The forbidden gap in Pb0.88Ge0.12Se amounts to 0.28 eV.

For Pb₄SeBr₆, E_g = 1.6 eV.

The forbidden gap of CuGa0.95In0.05Se2 (1.65 eV) is narrower than that of Pb₂Pd(SeO₃)₂Cl₂ (1.96 eV).

Another example is HfS1.36Se0.64, with a forbidden gap of approximately 1.66 eV.

BaSe's forbidden gap is 3.7 eV.